Measured properties

compound & method & unit cell \\
\hline
KAgCO3 (Ibca) & experiment & a = 5.75 Å, b = 5.95 Å, c = 20.23 Å, 14.42 Å³ per atom \\
Pr2O3 (P-3m1, powder) & experiment & a = 3.854 Å, c = 6.007 Å \\